LaIrSi has no band gap: it is a metal. Consider Ba8Al2IrO14, which has a band gap of 0.7 eV. V3Ir is a metal, with no band gap. B2Ir3Th has a band gap of 0 eV. It is a metal.